Band gap
- LaBiSSeO: 0.5 eV
- RuS1.96: 1.38 eV
- TaS3: 0.14 eV
- Cu0.735Ga0.71Ge0.285S2: 2.11 eV
- RbBiGeS4: 2.23 eV
- KZrCuS3: 1.4 eV